Take the band gap of KNb₃O₈ to be about 3.7 eV. K₂CdSnS₄ is characterized by a band gap of 2.2 eV. KZrCuS₃ possesses a band gap of 1.4 eV. K has no band gap: it is a metal.